E_g(ZrNiSn) = 0.46 eV. ScNi2B2C is a metallic conductor, and has no band gap. CeNiIn4 has no band gap: it is a metal. Take the band gap of BaY2NiO5 to be 2.3 eV.